For BaPb0.75Bi0.25O3, the forbidden gap is zero. Sr3.00N0.97O0.050Bi1.060 (E_g = 0.89 eV) is a semiconductor. The forbidden gap in LaBiFe2O6 amounts to approximately 2.17 eV. Nb3Bi is a metal, with no forbidden gap. The accepted value for the forbidden gap of Cs3Sb1.48Bi0.52Cl9 is 2.83 eV. The forbidden gap of BiPd2 is 0 eV, as it is metallic. C24H56BiI9N4 is known to have a forbidden gap of 1.58 eV. E_g(DyV2BiO8) = 2.66 eV. Consider BaBi2Nb2O9, which has a forbidden gap of around 3.3 eV. Consider GdPdBi, which has a forbidden gap of around 0.08 eV.